Laboratory data

TiB2 (P6/mmm, 295 K): Pressure derivative of the adiabatic bulk modulus, dK_S/dP at zero pressure, from a finite-strain fit to sound speeds up to 13.9 GPa (K_S0 = 232.9 GPa); positive means stiffening on compression | measured | value 3.02 GPa/GPa
Ir (Fm-3m, polycrystal): Pressure derivative of the isothermal bulk modulus, dB/dP at zero pressure and 300 K, from a third-order Birch-Murnaghan fit up to 35 GPa in a solid MgO medium (B0 = 360 GPa; positive means stiffening under compression; uncertainty 0.5) | measured | value 6 GPa/GPa
Co (P63/mmc, 300 K): Hydrostatic pressure derivative dC12/dP of hcp Co, linear fit up to 39 GPa, with C12 derived from the measured C11 and C66 (positive: stiffens under compression; uncertainty 0.4) | measured | value 3 GPa/GPa